Sm2Ti2O7
Energy gap: 3.5 eV

SrLa4Ti4O15
Energy gap: 3.82 eV

PtTi3
Energy gap: 0 eV

CaLa2Ti3O10
Energy gap: 3.4 eV

TiSi
Energy gap: 0 eV

Hf0.3Ti0.7Se2
Energy gap: 0.1 eV

ThTl3
Energy gap: 0 eV

Tl6SI4
Energy gap: 2.04 eV

Tl2Au4S3
Energy gap: 1.63 eV

Tl0.8In0.8Sn0.2Se2
Energy gap: 1.79 eV